| Material | Band gap (eV) |
|---|---|
| BaTeH2(OF2)2 | 5.9 |
| GaTe | 1.66 |
| CuGaSe0.75Te1.25 | 1.44 |
| Ca2CdTeO6 | 3.9 |
| AgTe | 0.73 |
| Cd0.2595Hg0.7405Te | 0.16 |
| Ba2YGaTe5 | 1.08 |
| Sc6FeTe2 | 0 |
| Tl2TeBr6 | 2.06 |
| KMnCuTe2 | 0.95 |